Energy gap
- TiS₃: 1.07 eV
- Pb₅Sb₄S₁₁: 1.32 eV
- Ba₂SnS₅: 2.38 eV
- PdSSe: 0.65 eV